Band gap
- Li2Cd3(SeO3)4: 4.88 eV
- Li2PtO3: 2.3 eV
- LiGaSe2: 3.57 eV
- LiLa3SnS7: 2.4 eV